Table 3. Band-gap energy of some solids
Material	E_g (eV)
CsPbBr2.7Cl0.3	2.36
rubidium germanium tribromide	2.74